Table 1. Energy gap of some solids
Material	$E_g$ (eV)
BaZnGeSe4	2.46
ZnGa2Te4	1.35
Zn3WN4	4.0
Bi2ZnOB2O6	3.03
BaZn2As2	0.23
ZnRh2O4	2.2
Sr2ZnTeO6	4.14
CsZnHoTe3	2.12
Ag2ZnGeS4	2.5
Cu1.97Zn0.98Ge0.09Si0.93Se4	2.04